Table 1. Forbidden gap of some solids
Material	$E_g$ (eV)
PdCoO2	0
Gd2Ti2O7	3.5
Sc(IO3)3	4.52
Nb8Cu2O21	1.65
CuYO2	3.5
Be0.6Zn0.4O	5.01